The accepted value for the band gap of Ga0.2In1.8Se3 is about 1.98 eV.

Tl2In2SeS3 is a semiconductor with a band gap of around 2.19 eV.

It takes approximately 0.58 eV to lift an electron across the band gap of Ga0.878In0.122As0.113Sb0.887.

How wide is the band gap in Ga0.2In0.8Sb? It's 0.23 eV.